| formula | smallest direct gap [eV], measured |
|---|---|
| CrGa(CuO2)2 (R-3m, 3-layer polytype, transmittance, 10 K) | 3.2 |
| FeSb2 (Pnnm, orthorhombic Pnnm, infrared reflectance, along b, 5 K) | 0.1 |
| Al1.02In1.96Ga1.02P4 (F-43m, photoluminescence, 11 K) | 2.3 |
| CrGa(CuO2)2 (R-3m, 3-layer polytype, transmittance, 300 K) | 3.1 |
| Ge0.75Sn0.25S (Pnma, nanostructure, diffuse reflectance) | 1.4 |
| ZrO2 (P21/c, monoclinic, electron energy loss spectroscopy) | 5.3 |
| Mn2Ga2S5 (P-3m1, powder, diffuse reflectance) | 1.9 |
| Mo0.5W0.5S2 (P63/mmc, 2H, reflectance spectroscopy, 80 K) | 1.9 |